OsZrP
Band gap: 0 eV

Tc2Zr
Band gap: 0 eV

RbCuZrSe3
Band gap: 0.95 eV

ZrRuAs
Band gap: 0 eV